Table 5. Bandgap of some solids
Material	E_g (eV)
Bi2BrIO2	1.86
C14H14N2O2	2.5
indium trihydroxide (In(OH)3)	5.15
VAl(TeO4)2	2.9